Reported measurements

In the laboratory, Mg (P63/mmc, at 300 K, by x-ray diffraction) shows a pressure derivative of the bulk modulus of 4.05.
In the laboratory, K2Ce(PO4)2 (P21/c, by high-pressure x-ray diffraction, on a powder) shows a pressure derivative of the bulk modulus of 5.7.
In the laboratory, EuVO4 (I41/amd, at room temperature, by x-ray diffraction under pressure, on a powder) shows a pressure derivative of the bulk modulus of 5.6.
In the laboratory, Au (Fm-3m, with the bulk modulus fixed at 167 GPa, by x-ray diffraction under pressure) shows a pressure derivative of the bulk modulus of 5.9.
According to lab measurements, SmMnO3 (Pnma, at room temperature, by x-ray diffraction under pressure, on a powder) has a pressure derivative of the bulk modulus of 4.6.
In the laboratory, TiClO (Pmmn, at room temperature, by x-ray diffraction under pressure, on a powder) shows a pressure derivative of the bulk modulus of 6.7.
In the laboratory, Te2Pd (P-3m1, at room temperature, by x-ray diffraction under pressure, on a powder) shows a pressure derivative of the bulk modulus of 6.7.
In the laboratory, KMgF3 (Pm-3m, by high-pressure x-ray diffraction, on a powder) shows a pressure derivative of the bulk modulus of 4.7.
According to lab measurements, Ir (Fm-3m, by x-ray diffraction under pressure, on a powder) has a pressure derivative of the bulk modulus of 5.3.
In the laboratory, Sn3N4 (Fd-3m, by x-ray diffraction under pressure, on a nanocrystalline powder) shows a pressure derivative of the bulk modulus of 3.97.
According to lab measurements, BN (F-43m, at 295 K, by x-ray diffraction under pressure, on single crystals) has a pressure derivative of the bulk modulus of 3.62.